SnO
Band-gap energy: 0.7 eV

Sr2CdGe2OS6
Band-gap energy: 3.13 eV

La2NiO4
Band-gap energy: 4.0 eV

PbBiO2Cl
Band-gap energy: 2.55 eV